composition & method & value [eV] \\
\hline
CdS (F-43m, film): Band-gap bowing parameter b of zinc-blende CdS(x)Te(1-x) films over the whole range 0 ≤ x ≤ 1, from the fit Eg = 1.500 - 0.743x + 1.703x² eV with x the S fraction; positive b means the gap lies below the straight line between CdTe and CdS, so replacing some S in CdS by Te lowers the gap & experiment & 1.703 \\